Experimental results

compound, source, value [kcal/mol]
"GeO2 (P3221, powder, 298 K): Enthalpy of the transition from quartz-type (hexagonal) to rutile-type (tetragonal) GeO2 at 298 K, per mole of GeO2: H(rutile) minus H(quartz); negative means rutile is lower (±0.34)", measured, -6.08
"InP (F-43m): Interaction parameter Omega of the InP-GaP solid solution at x = 0.5, with mixing enthalpy = Omega x(1-x) per mole of cation-anion pairs (positive means endothermic); indirect, from measured liquidus and solidus lines, third of four quoted determinations", measured, 3.575
"InAs (F-43m): Regular-solution interaction parameter Omega of zinc-blende (In,Ga)As, where the mixing enthalpy from InAs and GaAs per mole of formula units is Omega x(1-x) at Ga fraction x; positive means mixing is endothermic. Indirect estimate from the measured phase diagram, the lowest of three quoted", measured, 1.65